Measurements on Y4Al2O9 (P21/c, 293 K) yield a unit cell of 13.60 Å³ per atom.
By experiment, one obtains for Cs2Li2SiO4 (P-1, powder) a unit cell of b = 5.774 Å, c = 5.581 Å.
By experiment, one obtains for NiDy0.1Fe1.9O4 (Fd-3m, doped, cubic spinel, 300 K) a unit cell of a = 8.347 Å.
Measurements on Yb2CuTe2S2O14 (P-1, 100 K) yield a unit cell of 13.93 Å³ per atom.
Measurements on ZrInAu2 (Fm-3m) yield a unit cell of a = 6.73 Å, 19.05 Å³ per atom.
By experiment, one obtains for ZnCu2SnS4 (I-4, 293 K) a unit cell of a = 5.434 Å, c = 10.85 Å, 20.02 Å³ per atom.
Measurements on ScZnPt (Cmcm) yield a unit cell of a = 4.253 Å, b = 9.184 Å, c = 5.233 Å.
Measurements on YMnGe (Pnma) yield a unit cell of a = 7.043 Å, b = 4.107 Å, c = 8.17 Å, 19.69 Å³ per atom.